Measured properties

SrTiO3 (Pm-3m, polycrystal): Solubility limit of W on the Ti site in reduced SrTi1-xWxO3 ceramics (x = 0.01 to 0.10 studied): upper end of the reported 3 to 5 mol% range, which depends on firing conditions; W-containing phases separate at x of 0.06 and above | experimental | value 5 mol% W on the Ti site